In3As1.989P1.011's band gap is about 0.7 eV.

LaZnAsO's band gap is 1.5 eV.

For NbAs, the band gap is zero.

Ga0.877In0.123As0.112Sb0.888 is a semiconductor with a band gap of about 0.58 eV.